How wide is the gap in CsSnBr0.99Cl2.01? It's 2.42 eV. How wide is the gap in La3AsS5Br2? It's approximately 2.83 eV. Rubidium bromide has a 7.4 eV gap. What is the gap of Rb2ZrCl4Br2? It is around 3.78 eV. Cesium hexabromoplatinate's gap is around 1.88 eV. Another example is CuTeBr, with a gap of 1.4 eV.